What is the band gap of Ti₂In₅? It has none, as it is a metal.

Ba₃In₂Cu₂S₂O₅ is a semiconductor. Its band gap is around 1.77 eV.

Li₃InP₂ is a semiconductor with a band gap of 1.99 eV.

Another example is Ba3In2O5Cu2S1.5Se0.5, with a band gap of about 1.65 eV.